The bandgap is 1.98 eV in calcium indium sulfide, against 1.4 eV in Ba2BiInSe5.

It takes about 2.3 eV to lift an electron across the bandgap of KInSnS4.

E_g(CsInSn2S6) = 2.47 eV.

How wide is the bandgap in In0.91Ga0.09As? It's about 0.47 eV.

Consider indium(III) borate, which has a bandgap of 5.3 eV.